When Bi2S3 (Pnma) is measured, the unit cell is a = 11.35 Å, b = 3.99 Å, c = 11.19 Å, 25.3 Å³ per atom. When RbNdS2 (R-3m, 293 K) is measured, the unit cell is a = 4.19 Å, c = 22.89 Å, 29.1 Å³ per atom. When Ce0.4La0.6Ni9Si4 (I4/mcm, tetragonal ordered variant of NaZn13 type) is measured, the unit cell is a = 7.85 Å, c = 11.46 Å. When BiPd3 (Pmma) is measured, the unit cell is a = 9.39 Å, b = 5.75 Å, c = 4.95 Å. When BaMnSbF (P4/nmm, powder, tetragonal ZrCuSiAs-type, 4 K) is measured, the unit cell is a = 4.46 Å, c = 9.79 Å. When Dy2S2O (Pnma) is measured, the unit cell is a = 15.43 Å, b = 3.8 Å, c = 6.74 Å, 19.8 Å³ per atom. Researchers measured Cu3SbSe4 (I-42m, polycrystal, 97.8% dense) and found that its unit cell is a = 5.65 Å, c = 11.24 Å. When Ba6Sm2Ti4O17 (P63/mmc, powder, 12-layer hexagonal perovskite, 300 K) is measured, the unit cell is a = 5.98 Å. Researchers measured C5H2I (P21/c, 293 K) and found that its unit cell is 16.2 Å³ per atom. When Na2Lu2B2TeO10 (P21/c, 293 K) is measured, the unit cell is 11.7 Å³ per atom. Researchers measured Nb5Sb4 (I4/m) and found that its unit cell is a = 10.31 Å, c = 3.56 Å, 21.0 Å³ per atom. Researchers measured Rb2SnCl6 (Fm-3m, 105 K) and found that its unit cell is a = 10.02 Å. When BaGeP2O8 (C2/m, 293 K) is measured, the unit cell is 13.0 Å³ per atom. When Ta2Se (P4/nmm) is measured, the unit cell is a = 3.38 Å, c = 9.83 Å, 18.7 Å³ per atom. When TiAu (Pm-3m) is measured, the unit cell is a = 3.25 Å, 17.2 Å³ per atom. Researchers measured Tl4CrI6 (Cccm) and found that its unit cell is a = 12.6 Å, b = 12.94 Å, c = 9.6 Å, 35.6 Å³ per atom.